Energy gap
- CaIn2S4: 1.98 eV
- Cu2GeS2.4Se0.6: 1.57 eV
- ZrSnS3: 1.16 eV
- Ag2CdGeS4: 2.32 eV
- Tl4GeS4: 2.1 eV
- GeV4S8 (F-43m): 0.3 eV